Band gap
- Sr2Nb2O7: 3.9 eV
- Sr5Ta4O15: 4.75 eV
- Sr2WO5: 4.0 eV
- SrTa2O6 (orthorhombic): 4.4 eV